The band gap is 0 eV for UPd₂Al₃, 0 eV for UCoGa₅, 0 eV for FeGeU and 0 eV for UPd₂Ga.